Li2La2Ti3O10 has a gap of approximately 3.64 eV. LaGdCuO4 is known to have a gap of about 1.8 eV. The gap of Ir3La7 is 0 eV, as it is metallic. Kr has a 11.61 eV gap. KTiAsO5 is a wide-gap material. Its gap is around 3.29 eV. KF (Eg = 10.8 eV) is an insulator. The gap is 2.21 eV in K3Ta2AsS11, against 1.0 eV in KAg3Se2. Take the gap of KInSn2S6 to be around 2.17 eV. What is the gap of KHgSb? It is 0.2 eV.